Measured properties

As measured, Cu0.08Zn0.92Cr2Se4 (Fd-3m, 295 K) is found to have a unit cell of a = 10.49 Å.